RbTaGeS₅'s band gap is 1.92 eV. Cu2ZnSnS0.92Se3.08 ($E_g$ = 1.19 eV) is a semiconductor.